Reported measurements

Pd0.472Cu0.528 (Fm-3m, film) by measurement -> unit cell a = 3.76 Å
Zr0.98Fe0.02SiO4 (I41/amd) by measurement -> unit cell a = 6.599 Å, c = 5.985 Å
Cu2MnSiS4 (Pmn21, powder, 2 K) by measurement -> unit cell a = 7.526 Å, b = 6.424 Å, c = 6.182 Å
Fe1.35Ni0.62Co0.05P0.98 (Pnma) by measurement -> unit cell a = 5.733 Å, b = 3.541 Å, c = 6.668 Å
LaTiNbO6 (Pnma, powder, orthorhombic, Ti/Nb statistically mixed, Pnma setting, 300 K) by measurement -> unit cell a = 10.944 Å, b = 7.586 Å, c = 5.452 Å
Na4SnS4 (P-421c, 296 K) by measurement -> unit cell c = 6.952 Å
Pr(BO2)3 (C2/c) by measurement -> unit cell c = 6.412 Å
V4Ag2O11 (C2/m) by measurement -> unit cell 12.13 Å³ per atom